Table 5. Band gap of some solids
Material	Eg (eV)
MnCN2	3.4
BaC6	0
MnC2(SN)2	4.2
CeC2	0
DyNi2B2C	0
La2C3	0
C22H22N2O2S2	2.73
C4H8N2O3	4.95
KPb2C2O6F	3.9
K2HC3N3O3	4.94